Experimental results

composition	unit cell (experimental)
Li12La11Ge16 (Immm, 296 K)	a = 4.524 Å, b = 6.993 Å, c = 53.043 Å, 21.52 Å³ per atom
MgTi2O5 (Cmcm, powder)	a = 3.745 Å, b = 9.749 Å, c = 9.991 Å
MnS2 (Pbca, powder, pseudo-tetragonal orthorhombic distorted pyrite, 10 K)	a = 6.086 Å, c = 6.09 Å
TiH8C2NOF5 (P-1, 293 K)	9.08 Å³ per atom
KHfCuS3 (Cmcm)	a = 3.7 Å, c = 9.86 Å
BAsO4 (I-4)	a = 4.466 Å, c = 6.814 Å
Pd0.32053Ag0.67947 (Fm-3m, film)	a = 4.029 Å
H12C6SN2O4 (P212121, 173 K)	a = 6.242 Å, b = 9.747 Å, c = 15.951 Å, 9.70 Å³ per atom